The conduction band of SiO2 lies 9.0 eV above its valence band. Tl2SiSe3's band gap is 2.1 eV. What is the band gap of SiH0.8O0.1Cl0.1? It is 2.53 eV. The band gap of LaSi2 is 0 eV, as it is metallic. Si3(BiO3)4 is characterized by a band gap of 4.35 eV. The conduction band of Tl2SiS3 lies approximately 2.6 eV above its valence band.